Values from experiment

- InVO4 (Cmcm, powder): unit cell (lab-measured) a = 5.758 Å, b = 8.53 Å, c = 6.587 Å
- Ag2CuGaF7 (Imma, powder): unit cell (lab-measured) a = 7.2 Å, b = 10.34 Å, c = 7.755 Å
- KSnAs (P63mc): unit cell (lab-measured) a = 4.103 Å, c = 12.845 Å, 31.21 Å³ per atom
- InI (Cmcm): unit cell (lab-measured) a = 4.763 Å, b = 12.781 Å, c = 4.909 Å, 37.35 Å³ per atom
- K3ReC4N4O2 (P-1): unit cell (lab-measured) 19.21 Å³ per atom
- KLu(WO4)2 (C2/c): unit cell (lab-measured) a = 10.576 Å, b = 10.214 Å, c = 7.487 Å
- ScC8O5 (P21/c, 298 K): unit cell (lab-measured) 15.19 Å³ per atom
- Ni6Ge2.06P0.94 (P-62m): unit cell (lab-measured) a = 6.176 Å, c = 3.204 Å
- Al2PbO4 (P1): unit cell (lab-measured) 14.14 Å³ per atom
- K3Fe6F19 (Cmcm, 294 K): unit cell (lab-measured) a = 7.697 Å, b = 18.284 Å, c = 22.06 Å, 13.86 Å³ per atom
- Ba3In2Cu2S2O5 (I4/mmm, powder): unit cell (lab-measured) a = 4.186 Å
- Y3Ni4B4C3 (I4/mmm): unit cell (lab-measured) a = 3.558 Å, c = 25.639 Å, 11.59 Å³ per atom
- WSBr4 (P21/c): unit cell (lab-measured) 29.21 Å³ per atom
- RbRuF6 (R-3, powder): unit cell (lab-measured) a = 7.59 Å
- CrPS4 (C2/m, powder): unit cell (lab-measured) a = 10.857 Å, b = 7.248 Å, c = 6.142 Å
- BaC2(SN)2 (C2/c): unit cell (lab-measured) a = 10.188 Å, b = 6.872 Å, c = 8.522 Å
- Nd2Ru2O7 (Fd-3m, powder, cubic pyrochlore, 300 K): unit cell (lab-measured) a = 10.354 Å
- CeIrSi3 (I4mm): unit cell (lab-measured) a = 4.252 Å, c = 9.715 Å
- K2ReF8 (Pnma): unit cell (lab-measured) a = 8.7 Å, b = 6.03 Å, c = 12.56 Å, 14.98 Å³ per atom
- FeSn (P6/mmm): unit cell (lab-measured) a = 5.297 Å, c = 4.481 Å, 18.15 Å³ per atom
- Hg5Br2O4 (Ibam): unit cell (lab-measured) a = 6.185 Å, b = 11.888 Å, c = 11.746 Å, 19.63 Å³ per atom
- C9H7F2NO (P-1, 100 K): unit cell (lab-measured) 9.65 Å³ per atom
- MnPS3 (C2/m, powder): unit cell (lab-measured) a = 6.083 Å, b = 10.534 Å, c = 6.801 Å
- Eu3S4 (I-43d): unit cell (lab-measured) a = 8.527 Å, 22.14 Å³ per atom